Reported measurements

Sr3CuRhO6 (C2/c, powder) | lab-measured | unit cell a = 9.22 Å, b = 9.69 Å, c = 6.69 Å
Y2PdGe6 (Cmce) | lab-measured | unit cell a = 8.17 Å, b = 8.05 Å, c = 21.56 Å
Ni3Sn (P63/mmc) | lab-measured | unit cell a = 5.29 Å, c = 4.25 Å, 12.9 Å³ per atom
MnH4SN2O4 (Pccn, 293 K) | lab-measured | unit cell a = 6.41 Å, b = 7.88 Å, c = 9.07 Å, 9.6 Å³ per atom
CsMnC3S3N3 (P21/c, 2 K) | lab-measured | unit cell 21.6 Å³ per atom
P4S3I2 (P-1, 180 K) | lab-measured | unit cell 28.9 Å³ per atom
La3Zn4Pd4 (Immm) | lab-measured | unit cell a = 4.2 Å
Cu3SbS4 (I-42m, polycrystal) | lab-measured | unit cell a = 5.39 Å, c = 10.72 Å
Na3TaF8 (C2/c, 153 K) | lab-measured | unit cell 12.3 Å³ per atom
In2O3 (Ia-3) | lab-measured | unit cell a = 10.12 Å, 12.9 Å³ per atom
Co3B7IO13 (F-43c) | lab-measured | unit cell a = 12.11 Å, 9.2 Å³ per atom
Na2MgPO4F (Pbcn) | lab-measured | unit cell a = 5.22 Å, b = 13.82 Å, c = 11.75 Å, 11.8 Å³ per atom
NdOF (R-3m) | lab-measured | unit cell a = 3.95 Å, c = 19.63 Å, 14.7 Å³ per atom
Sr2Cu6P5 (I4/mmm, powder, 293 K) | lab-measured | unit cell a = 4.12 Å, c = 24.65 Å
Ba2NdNbO6 (C2/m, powder) | lab-measured | unit cell c = 6.08 Å
Ag2.04Hg1.01As0.01S1.94 (P21/c) | lab-measured | unit cell a = 4.04 Å, b = 8.01 Å, c = 6.58 Å
BaPdGe (P213) | lab-measured | unit cell a = 6.77 Å
EuCu5In (R-3m) | lab-measured | unit cell a = 5.09 Å, c = 30.56 Å
TiN (Fm-3m) | lab-measured | unit cell a = 4.4 Å, 10.6 Å³ per atom
TbRu4P12 (Im-3, powder) | lab-measured | unit cell a = 8.03 Å
NiBr2C8H8N4 (I4/mmm, powder, tetragonal layered, 298 K) | lab-measured | unit cell a = 7.06 Å, c = 11.31 Å
C3H13O3N11 (P-1, 100 K) | lab-measured | unit cell 8.7 Å³ per atom
NiS1.32Se0.68 (Pa-3, 12 K) | lab-measured | unit cell a = 5.76 Å
SrLuCuTe3 (Cmcm, 293 K) | lab-measured | unit cell a = 4.31 Å
SrO (Fm-3m) | lab-measured | unit cell a = 5.14 Å, 17.0 Å³ per atom
Sr3NiRhO6 (R-3c, ceramic, K4CdCl6-derived rhombohedral, hexagonal setting) | lab-measured | unit cell a = 9.59 Å, c = 11.06 Å
(NH4)2PtCl6 (Fm-3m, powder, 298 K) | lab-measured | unit cell a = 9.86 Å
InSbSe3 (Pnma) | lab-measured | unit cell a = 9.43 Å
Mo0.2Ta0.8S2 (R3m, 3-layer polytype) | lab-measured | unit cell a = 3.26 Å, c = 18.2 Å
FeTeBr7 (P1) | lab-measured | unit cell a = 6.8 Å, b = 8.77 Å, c = 10.44 Å
Tl4Sn5S12 (P-1, 293 K) | lab-measured | unit cell 25.5 Å³ per atom
ZnSc2S2.12Se1.88 (Fd-3m) | lab-measured | unit cell a = 10.66 Å